| Crystal | Forbidden gap (eV) |
|---|---|
| Te2P2O9 | 4.3 |
| ZnSiP2 | 2.1 |
| ScV0.1P0.9O4 | 4.24 |
| TlSbP2S6 | 2.34 |
| Li3AlP2 | 2.75 |
| SiP | 1.71 |
| MgTi2(PO5)2 | 3.37 |
| As0.72P0.28 | 0.17 |
| P3Pd7 | 0 |
| AlP | 2.45 |